The bandgap of RbAgSe4 is 1.58 eV.

The conduction band of Rb2Sn2S8 lies around 2.16 eV above its valence band.

For RbPAuSe3, E_g = 1.95 eV.

Rubidium bromide and rubidium chloride have bandgaps of 7.4 and 8.29 eV, respectively.

The bandgap of Rb2ZrCl4Br2 is 3.78 eV.